Eg(In3As2P) = 0.7 eV.

The bandgap of GaAs0.4P0.6 (2.1 eV) is narrower than that of RbTiPO5 (3.35 eV).

FePS (Eg = 0.25 eV) is a narrow-gap material.

InAs0.76P0.24 exhibits a bandgap of 0.61 eV.

The valence and conduction bands of BaPS3 are separated by approximately 4.3 eV.

FeSi4P4 is known to have a bandgap of 1.18 eV.

What is the bandgap of LaNi2P2? It has none, as it is a metal.

Cd3PCl3 is known to have a bandgap of approximately 2.7 eV.

Cadmium tetraphosphide (Eg = 1.0 eV) is a semiconductor.